Some typical values of the forbidden gap are 2.5 eV for Ba₃GeTeS₄, 0 eV for YCr₆Ge₆, 3.15 eV for cadmium orthogermanate (Cd₂GeO₄) and 3.16 eV for SrGeOSe₂.